RhBe2 is a metal, with no forbidden gap. Lanthanum rhodium oxide has a 1.6 eV forbidden gap. B4NdRh4 has a forbidden gap of 0 eV. It is a metal. For BaRh2P2, the forbidden gap is zero. For LaRhSi, the forbidden gap is zero. The forbidden gap of LuRhO3 is 2.2 eV.